Values from experiment

Ti0.90V0.10C (Fm-3m, load 0.006 N) by measurement -> nanoindentation hardness 31.2 GPa
MnB4 (P21/c) by measurement -> nanoindentation hardness 30.7 GPa
Zr7Ni10 (Cmce, polycrystal) by measurement -> nanoindentation hardness 10.17 GPa
TiSi (Pnma, polycrystal, load 0.05 N) by measurement -> nanoindentation hardness 17 GPa
Nb (Im-3m, polycrystal) by measurement -> nanoindentation hardness 0.588 GPa
Be (P63/mmc, polycrystal, (0001) face) by measurement -> nanoindentation hardness 6.5 GPa
NbC (Fm-3m, polycrystal, load 0.05 N, 300 K) by measurement -> nanoindentation hardness 17 GPa
GaNbO4 (C2/m) by measurement -> nanoindentation hardness 9.6 GPa
ErFeB4 (Pbam, polycrystal, load 0.594 N) by measurement -> nanoindentation hardness 19 GPa
ZrTa4C5 (Fm-3m, 93% dense) by measurement -> nanoindentation hardness 32.2 GPa